Tl4SiSe4 exhibits a forbidden gap of 1.7 eV. Na4MgSi2Se6 is characterized by a forbidden gap of 2.85 eV. Co2MnSi is metallic, so its forbidden gap is 0 eV. Cu2.06Zn1.02Ge0.57Si0.41Se4 is a semiconductor whose forbidden gap is approximately 1.54 eV. What is the forbidden gap of Ba0.35Sr0.65Si2? It is about 1.15 eV. Ta5Si3 is a metal ($E_g$ = 0 eV). Consider Mg2Si, which has a forbidden gap of 0.78 eV. Consider FeSi2, which has a forbidden gap of about 0.85 eV. Tb2Mo3Si4 has no forbidden gap: it is a metal. LaRhSi2 is a metal ($E_g$ = 0 eV).